TiC (Fm-3m) | measured | Vickers hardness 24.7 GPa
Nb0.98Rh0.02 (Im-3m, load 9.81 N, 77 K) | measured | Vickers hardness 2.91 GPa
Ca1.013Fe1.957Al0.015Cr0.011Ti0.004Mg0.003O4 (Pnma, load 0.49 N) | measured | Vickers hardness 6.42 GPa
Hf3Ge (P42/n, polycrystal) | measured | Vickers hardness 9.1 GPa
Tl3AsS3 (R3m, load 0.245 N) | measured | Vickers hardness 0.45 GPa
Ir0.76W0.24 (P63/mmc) | measured | Vickers hardness 13.2 GPa
HfCu5Sn2 (P63/mmc, polycrystal) | measured | Vickers hardness 4.15 GPa
MgAl2Cu (Cmcm, 293 K) | measured | Vickers hardness 4.44 GPa
Ge3N4 (Fd-3m, load 1 N) | measured | Vickers hardness 28 GPa
Ti2Al0.75Sn0.25C (P63/mmc, load 9.8 N) | measured | Vickers hardness 3.92 GPa
UPt (P21/c, polycrystal) | measured | Vickers hardness 3.78 GPa
Ta2C (P-3m1) | measured | Vickers hardness 9.29 GPa
La2.5Ho0.5NbO7 (Cmcm, 97.1% dense) | measured | Vickers hardness 5.5 GPa
Nb0.9947Rh0.0053 (Im-3m, load 9.81 N, 77 K) | measured | Vickers hardness 2.17 GPa
TiO2 (P42/mnm, load 0.98 N) | measured | Vickers hardness 8.77 GPa
Ni0.78Cu0.2Al1.018 (Pm-3m, load 0.49 N) | measured | Vickers hardness 3.98 GPa
Pt0.865Ni0.135 (Fm-3m, load 9.81 N) | measured | Vickers hardness 1.48 GPa
HfGe2 (Cmcm, polycrystal) | measured | Vickers hardness 4.9 GPa
Rh12.99Pd1.36Pt0.79Ni0.73Cu0.64Fe0.56Ru0.09Ir0.06Os0.04S14.76 (Pm-3m, load 0.098 N) | measured | Vickers hardness 7.16 GPa
B (R-3m) | measured | Vickers hardness 42 GPa
Ti2AlC (P63/mmc, polycrystal, load 9.8 N) | measured | Vickers hardness 5.55 GPa
YbMn2Si2 (I4/mmm, (001) face) | measured | Vickers hardness 7.9 GPa
SrF2 (Fm-3m, load 0.49 N) | measured | Vickers hardness 1.68 GPa
Pt4.95Rh1.05 (Fm-3m) | measured | Vickers hardness 0.785 GPa